ZrC (Fm-3m, powder): Zr-Hf interaction (regular-solution) parameter W = E(Zr-Hf) - [E(Zr-Zr) + E(Hf-Hf)]/2 on the metal sublattice of rock-salt ZrxHf1-xCy (x = 0.2 to 0.8, y = 0.82 to 0.96) near 2500 K, uncertainty 0.3; the mixing energy per mole of metal is W x(1-x), and positive means mixing costs energy by measurement -> value 1.9 kcal/mol